What is the band gap of La3Ga5.5Nb0.5O14? It is 3.95 eV. For ZnGa6Pb5S15, $E_g$ = 2.32 eV. Take the band gap of CuAl0.75Ga0.25O2 to be 3.17 eV. For UPtGa5, the band gap is zero. It takes about 2.7 eV to lift an electron across the band gap of GaFeO3. Zn0.51Mn0.49Ga2Se4 has a 2.38 eV band gap.